Consider Na2ZnGe2S6, which has a forbidden gap of approximately 3.25 eV. The valence and conduction bands of CoGeTe are separated by approximately 0.6 eV. Ge5La is a metal (Eg = 0 eV). GeZr3 has no forbidden gap: it is a metal. The valence and conduction bands of Ge0.946Sn0.054 are separated by approximately 0.61 eV. BaHgGeSe4 is a semiconductor whose forbidden gap is around 2.49 eV.